For NaIn0.9Fe0.1O2, the bandgap is 2.8 eV.

FeSe2 has a bandgap of 0.9 eV.

What is the bandgap of AlFe? It has none, as it is a metal.

The bandgap of CeFe2Al10 is 0.06 eV.

What is the bandgap of Fe2TiO4? It is 2.12 eV.

The bandgap of In2FeS4 (1.38 eV) is narrower than that of BaZr0.96Fe0.04O3 (3.4 eV).

Fe2GeS4 ($E_g$ = 1.36 eV) is a semiconductor.

The conduction band of FeCr2O4 lies 2.5 eV above its valence band.

Ni0.5Zn0.5Fe2O4 ($E_g$ = 2.02 eV) is a semiconductor.